How wide is the band gap in caesium iodide (CsI)? It's 6.2 eV. Another example is BiBr0.5I0.5, with a band gap of around 0.1 eV. $E_g$(CuH₃C₄IN) = 2.28 eV. TlPb2Br0.5I4.5 has a 2.39 eV band gap.